UMn₂Ge₂ is a metallic conductor, and has no band gap. Manganese silicide (MnSi) has no band gap: it is a metal. The conduction band of holmium manganite (HoMnO₃) lies approximately 1.35 eV above its valence band. Trimanganese silicide (Mn₃Si) has no band gap: it is a metal. PrMnO₃ is a semiconductor whose band gap is 1.0 eV. Elemental manganese (Mn) is a metal, with no band gap. What is the band gap of copper manganese antimonide (MnCuSb)? It has none, as it is a metal. Manganese(II) metavanadate has a 1.31 eV band gap. The accepted value for the band gap of manganese selenogallate (MnGa₂Se₄) is 2.5 eV. How wide is the band gap in manganese monoselenide? It's 2.5 eV.